Li2SrSnS4 (Eg = 3.1 eV) is a wide-gap material.

Barium stannate has a 3.1 eV bandgap.

The bandgap is 2.56 eV in Rb2Sn4S9, against 1.92 eV in SnS1.74Se0.26.